Zn2In2O5 exhibits a band gap of 2.9 eV.

The valence and conduction bands of Ba3In2Cu2S2O5 are separated by 1.77 eV.

InAs exhibits a band gap of 0.36 eV.

The band gap of Al0.08In1.92Se3 is approximately 1.8 eV.